Take the energy gap of Cd2P3I to be 1.74 eV.

HfRuP is a metallic conductor, and has no energy gap.